Laboratory data

compound	bulk modulus (lab-measured) [GPa]
Re2N (P63/mmc, powder)	401
Cr2AlC (P63/mmc, polycrystal)	138
LaPO4 (P21/c, polycrystal)	117
Al2Mo3C (P4132, powder, 293 K)	208
MnN (I4/mmm, powder)	173
Pu (P21/m, polycrystal, 18.36 K)	72
EuPd3B0.32 (Pm-3m, powder, cubic, boron-filled Cu3Au type (perovskite-related), 300 K)	133
Fe85Si15 (Im-3m, bcc, 300 K)	158
Cs4PbBr6 (R-3c)	10
CeRhIn5 (P4/mmm, powder, tetragonal HoCoGa5 type, 295 K)	78
Sr3Ir2O7 (I4/mmm, powder, 298 K)	157
RbCl (Fm-3m, 295 K)	16
CrSiTe3 (R-3)	37
CaFeAsF (Cmme, powder, 40 K)	89
Nb3Ga (Pm-3n, powder)	198
B4C (R-3m, ceramic, rhombohedral boron carbide, 300 K)	233
NaNiO2 (C2/m, powder, monoclinic Jahn-Teller distorted layered, 290 K)	120
Cs0.83Fe1.72Se2 (I4/mmm, powder, ThCr2Si2-type average structure)	22
CrSi2 (P6222)	172
Be4Si2O7(OH)2 (Cmc21, bertrandite)	72
Mg2.99Y0.01Sb1.5Bi0.5 (P-3m1, 96% dense)	41
InVO4 (Cmcm, powder)	69
Er2Sn2O7 (Fd-3m, powder)	194
Pb (Fm-3m, powder, fcc (cF4), 300 K)	42
Mg0.8Mn0.2Cr2O4 (Fd-3m)	188
Nb2AsC (P63/mmc, 295 K)	224
MnRuP (P-62m, powder, hexagonal Fe2P-type, 300 K)	158
Ca (Fm-3m)	18
DyVO4 (I41/amd, from the elastic constants)	140
CsPbCl3 (Pnma, powder, orthorhombic perovskite, 300 K)	19
CeCoIn5 (P4/mmm)	73
Ga2S3 (Cc, powder)	49